For Y2O2Bi, the bandgap is zero. It takes approximately 1.07 eV to lift an electron across the bandgap of SrFBiS2.